| composition | transition pressure [GPa], experimental |
|---|---|
| HoPO4 (I41/amd, to a monoclinic phase, perhaps of the monazite type, at room temperature, by x-ray diffraction, on a single crystal) | 18.8 |
| Li2IrO3 (Fddd, roughly, to a monoclinic C2/c structure, at room temperature, by Raman scattering, on a single crystal) | 4.1 |
| LaCrO3 (Pnma, roughly, to a rhombohedral structure, by neutron diffraction) | 5 |
| Te (P3121, to triclinic Te-II, at room temperature, by Raman spectroscopy) | 4 |